For As0.7P0.3, the gap is about 0.28 eV. The valence and conduction bands of Ca2P2O7 are separated by approximately 8.3 eV. NbPRh is metallic, so its gap is 0 eV. The conduction band of Al0.44In0.56P lies approximately 2.33 eV above its valence band. Take the gap of In3As2P to be 0.7 eV. Zn3Pb3TeP2O14 is characterized by a gap of about 4.9 eV.